The valence and conduction bands of Ti4O7 are separated by 0.25 eV.

For Bi3O4Cl, the forbidden gap is approximately 2.8 eV.

In2Ge2O7 has a forbidden gap of 4.43 eV.

For CeScO3, E_g = 2.91 eV.

Li2Ti6O13 is known to have a forbidden gap of approximately 3.52 eV.

Cr2O3 is a wide-gap material with a forbidden gap of around 3.4 eV.